| Compound | E_g (eV) |
|---|---|
| Nd4(GeS4)3 | 2.62 |
| Li2CdGeS4 | 3.15 |
| Hg2GeTe4 | 0.4 |
| URhGe | 0 |
| MnZn(GeN2)2 | 2.6 |
| Cu0.665Ga0.635Ge0.36S2 | 2.28 |
| CeIrGe3 | 0 |
| GePdYb | 0 |
| MnGe | 0 |
| Zr5Ge3 | 0 |